Reported measurements

Ag (P63/mmc): Unscreened Drude plasma frequency of ordinary fcc silver, the phase after the change from hexagonal to fcc (absolute value, not a difference; hexagonal silver was not measured) | measured | value 7.27 1e4 cm-1